- Co2HfSn (Fm-3m): unit cell (measured) a = 6.218 Å
- YHg (Pm-3m): unit cell (measured) a = 3.68 Å, 24.92 Å³ per atom
- YbB12 (Fm-3m, 160 K): unit cell (measured) a = 7.46 Å, 7.98 Å³ per atom
- Ba2ZnReO6 (Fm-3m, powder, 90 K): unit cell (measured) a = 8.09 Å
- ZnSb (Pbca): unit cell (measured) a = 6.218 Å, b = 7.741 Å, c = 8.115 Å, 24.41 Å³ per atom
- Na4TeO5 (P-1): unit cell (measured) 11.88 Å³ per atom
- TiRu (Pm-3m): unit cell (measured) a = 3.07 Å, 14.47 Å³ per atom
- LiInAg2 (Fm-3m): unit cell (measured) a = 6.57 Å, 17.72 Å³ per atom
- Sr2Cu(ClO)2 (I4/mmm): unit cell (measured) a = 3.97 Å
- UFeSe3 (Cmcm, 297 K): unit cell (measured) a = 3.946 Å, b = 12.214 Å, c = 9.121 Å, 21.98 Å³ per atom
- HoFe6Sn6 (Immm): unit cell (measured) a = 5.374 Å, b = 8.899 Å, c = 27.93 Å, 17.12 Å³ per atom
- C15H11 (P-1, 100 K): unit cell (measured) 9.72 Å³ per atom
- C8H10Cl3PTi (P-1, 218 K): unit cell (measured) 12.17 Å³ per atom
- Eu2Pt2In (C2/c): unit cell (measured) c = 8.265 Å
- KCoF3 (Pm-3m): unit cell (measured) a = 4.071 Å, 13.49 Å³ per atom
- MgTe (P63mc): unit cell (measured) a = 4.52 Å, c = 7.33 Å, 32.42 Å³ per atom